Bandgap
- NbNi2Sn: 0 eV
- Ni3Th7: 0 eV
- Li0.016Ni0.984O: 3.85 eV
- nickel arsenide (NiAs): 0 eV
- cerium nickel borocarbide (CeNi2B2C): 0 eV
- AlNiU: 0 eV